Zn0.51Ga0.49N0.49O0.51
Energy gap: 2.65 eV

tetratitanium heptaoxide (Ti4O7)
Energy gap: 0.25 eV

dicerium trioxide (Ce2O3)
Energy gap: 2.4 eV

cadmium metastannate (CdSnO3)
Energy gap: 3.0 eV

terbium(III) oxide (Tb2O3)
Energy gap: 3.8 eV

calcium pyrovanadate
Energy gap: 2.67 eV